The forbidden gap is 0.5 eV for Cs3Bi, 1.41 eV for CsCu5S3, 3.2 eV for Cs4Cd(BiCl6)2 and 2.88 eV for CsPbBrCl2.